| Compound | Eg (eV) |
|---|---|
| InTlSnS4 | 1.8 |
| CuInGeSe4 | 1.26 |
| Ta3Ir | 0 |
| CeIrIn5 | 0 |
| iridium trisilicide (IrSi3) | 0 |
| Pr3IrO7 | 0.5 |